The energy gap is 0.23 eV for Cd0.2995Hg0.7005Te, 0.33 eV for Te, 0.77 eV for Co₂Ge₃Te₃, 4.1 eV for CaTe, 0 eV for Nb₃Te, 0.72 eV for Cu₃YTe₃, 0.2 eV for PbBi₄Te₇, 0.72 eV for Hg₃In₂Te₆, 0.96 eV for AgInTe₂ and 0 eV for NiTe₂.